BaBrF has an energy gap of 8.3 eV. It takes 4.9 eV to lift an electron across the energy gap of BaZr0.9999Bi0.0001O3. BaFe2As2 is a metal, with no energy gap. KBa2Ta3O10 is known to have an energy gap of around 3.5 eV. Ba2Mn2Sb2O possesses an energy gap of about 0.59 eV. Cu2BaSnSeS3 is a semiconductor. Its energy gap is around 1.8 eV.